Some typical values of the energy gap are 2.04 eV for Cs2MgGe3Se8, 2.21 eV for Cu2MnGeS4, 1.41 eV for Cu2.10Zn1.02Ge0.77Si0.20Se4 and 0 eV for Mo3Ge.